The accepted value for the band gap of Cu0.8Ag0.2In5S8 is 1.34 eV. For disilver oxide, E_g = 1.2 eV. For silver bismuth tetraiodide (AgBiI₄), E_g = 1.72 eV. AgNb0.35Ta0.65O3 is characterized by a band gap of 3.0 eV. The band gap of K₂Ag₂SnSe₄ (1.8 eV) is narrower than that of Ag₂Ta₄O₁₁ (3.9 eV). Cd₂GaAgS₄ possesses a band gap of 2.28 eV. K₃AgSn₃Se₈ is a semiconductor. Its band gap is about 1.8 eV. AgYSiS₄ is a wide-gap material with a band gap of 3.18 eV. With a band gap of 2.56 eV, Ag₂CdSiS₄ is a semiconductor.